| compound | melting point [K], lab-measured |
|---|---|
| Pu (Im-3m) | 913 |
| CeS (Fm-3m) | 2723 |
| HfCo (Pm-3m) | 1913 |
| BaCl2 (Fm-3m) | 1235 |